The energy gap is 1.45 eV for Ba2As2Se5, 3.25 eV for CsBa2Nb3O10, 1.72 eV for Cu2BaSnSe4, 1.81 eV for barium zirconium sulfide (BaZrS3), 2.16 eV for Ba4Ga4SnSe12, 1.86 eV for Ba2ThCu2S5, 4.43 eV for BaGeOS2, 2.8 eV for Ba3In2O6, 1.4 eV for Ba2BiInSe5 and 2.49 eV for Cu2BaGeS4.